The energy gap in ZnSiP₂ amounts to 2.1 eV.

Cs₂ZnGe₃Se₈ is characterized by an energy gap of around 2.31 eV.

With an energy gap of about 2.26 eV, ZnTe is a semiconductor.

Another example is K₂Zn₃S₄, with an energy gap of approximately 3.7 eV.

ZnS0.5Te0.5 is characterized by an energy gap of 2.36 eV.

Ca₂ZnN₂ has an energy gap of approximately 1.6 eV.